KCuUS3 (Cmcm, 293 K) by measurement -> unit cell c = 10.29 Å
C5H5ON3 (P21/c, 100 K) by measurement -> unit cell 9.65 Å³ per atom
ZnS (P63mc, powder) by measurement -> unit cell a = 3.822 Å, c = 6.27 Å
SnSb4Te7 (P-3m1, powder) by measurement -> unit cell a = 4.295 Å, c = 23.973 Å
Zr4Re2N (Fd-3m, powder) by measurement -> unit cell a = 12.32 Å
Fe4O5 (Cmcm, orthorhombic, N=3 member) by measurement -> unit cell a = 2.891 Å, b = 9.802 Å, c = 12.58 Å
Rb2ZnCl4 (Pnma) by measurement -> unit cell a = 9.199 Å, b = 7.23 Å, c = 12.608 Å, 29.95 Å³ per atom
Cd0.9894Bi0.0222Se0.9884 (P63mc, film) by measurement -> unit cell a = 4.299 Å, c = 7.03 Å
NaVO3 (C2/c, powder) by measurement -> unit cell a = 10.543 Å, b = 9.458 Å, c = 5.876 Å
Ga2Te2Se (F-43m, 295 K) by measurement -> unit cell a = 5.77 Å
Ta0.5V0.5B2 (P6/mmm) by measurement -> unit cell a = 3.04 Å, c = 3.16 Å
YCoGa5 (P4/mmm, HoCoGa5-type tetragonal, 296 K) by measurement -> unit cell a = 4.213 Å, c = 6.793 Å
C10H8Br2CdN2 (Pban, 120 K) by measurement -> unit cell a = 11.797 Å, b = 12.502 Å, c = 3.885 Å, 12.46 Å³ per atom
MgCr2O4 (Fd-3m, powder, cubic normal spinel) by measurement -> unit cell a = 8.332 Å
C7H5ClO3 (P21/c, 120 K) by measurement -> unit cell a = 23.371 Å, b = 3.709 Å, c = 16.572 Å
Cs(SbS2)2 (P-1) by measurement -> unit cell a = 6.367 Å